Table 8. Gap of some solids
Material	Eg (eV)
Cs1.96K0.04AgBiBr6	1.75
Bi2CrO6	2.05
TlBiP2S6	1.81
BiOF	3.6